Bandgap
- ytterbium vanadate: 3.79 eV
- copper(I) chromite: 3.2 eV
- potassium trivanadate: 1.91 eV
- barium molybdate(VI) (BaMoO4): 4.43 eV
- Ti0.995V0.005O2: 3.21 eV
- silver(I) selenite: 3.72 eV